{"formula": "Bi2Ga4O9 (Pbam, 295 K)", "source": "lab-measured", "elastic constant C13 [GPa]": 62.2}
{"formula": "Al2SiO5 (Pnnm)", "source": "lab-measured", "elastic constant C13 [GPa]": 116.2}
{"formula": "Gd2SiO5 (P21/c)", "source": "lab-measured", "elastic constant C13 [GPa]": 98.5}
{"formula": "SiO2 (P3221, 303 K)", "source": "lab-measured", "elastic constant C13 [GPa]": 11.85}